The bandgap of Zn3(PS4)2 is 3.3 eV.

CsZnGdTe3 has a 2.12 eV bandgap.

For ZrZn2, the bandgap is zero.

With a bandgap of approximately 1.53 eV, Cd0.9716Zn0.0284Te is a semiconductor.

YbCuGe has no bandgap: it is a metal.

For YbVO4, the bandgap is approximately 3.79 eV.

Take the bandgap of YbS to be about 1.0 eV.

What is the bandgap of YbZnSn? It has none, as it is a metal.

YbAgGe is a metal, with no bandgap.

For YbNi2, the bandgap is zero.